BiNi is a metal (Eg = 0 eV). The band gap in copper(II) tetracyanonickelate amounts to 2.7 eV. The conduction band of CsNiI3 lies approximately 1.47 eV above its valence band. CeAl3Ni2 is a metallic conductor, and has no band gap. The band gap of TmNiSb (0.26 eV) is narrower than that of nickel chromite (NiCr2O4) (1.8 eV).